Band gap
- SrBi2Nb2O9: 3.43 eV
- Sr3Ir4Sn13: 0 eV
- Sr2Nb2O7: 3.9 eV
- Sr2IrO4: 0.62 eV
- Sr2Sb2Se3O2: 1.72 eV
- Sr2InSbO6: 4.2 eV
- Sr2GeSe4: 2.0 eV
- SrP2: 1.3 eV
- Sr(ZnSb)2: 0.27 eV
- Sr0.25Pb1.75GeSe4: 1.45 eV